Experimental results

SnO2 (P42/mnm, in the basal plane) by measurement -> electron mass 0.299 m_e